Another example is Sr2WO5, with a band gap of around 4.0 eV.

$E_g$(Zn0.4Mg0.6WO4) = 4.76 eV.

$E_g$(Sr2MgWO6) = 3.6 eV.

W5Si3 is metallic, so its band gap is 0 eV.

W has a band gap of 0 eV. It is a metal.

W2B is a metal, with no band gap.

Li2WO4 is known to have a band gap of 4.1 eV.

What is the band gap of NaV2O5? It is about 0.9 eV.

SrNb2V2O11's band gap is around 2.01 eV.

What is the band gap of GdV2BiO8? It is about 2.6 eV.